Reported measurements

Experiment gives GdCo9Si4 (I4/mcm, polycrystal) a unit cell of a = 7.77 Å, c = 11.498 Å. Experiments find that Tb2Ti3Si4 (P41212) has a unit cell of a = 7.006 Å, c = 12.875 Å, 17.55 Å³ per atom.